Zn0.98Sn0.02S (F-43m, film, optical spectra) by measurement -> band gap 3.53 eV